CsSc(SeO₃)₂ possesses a band gap of 5.2 eV. The accepted value for the band gap of Bi₂O₂(BO₂(OH)) is 2.85 eV. YNMO's band gap is 1.68 eV. The band gap is 4.13 eV in neodymium indate (NdInO₃), against 4.0 eV in lithium indate. GaFeO₃ has a band gap of 2.7 eV.